In0.8Ga1.2HgSe4
Bandgap: 1.89 eV

neodymium indate (NdInO₃)
Bandgap: 4.13 eV

lithium indium oxide (LiInO₂)
Bandgap: 4.0 eV

Al1.04In0.96P2
Bandgap: 2.3 eV